For cesium europium bromide, Eg = 2.9 eV.

With a bandgap of 2.99 eV, copper monobromide (CuBr) is a semiconductor.